Mo₅Ge₃ is a metal, with no forbidden gap. MnAlGe has a forbidden gap of 0 eV. It is a metal. Li₃Ge₃Se₆ and SrMnGe₂O₆ have forbidden gaps of 2.08 and 3.39 eV, respectively. Tm(FeGe)₂ is a metal, with no forbidden gap. LaPt₂Ge₂ is a metal, with no forbidden gap.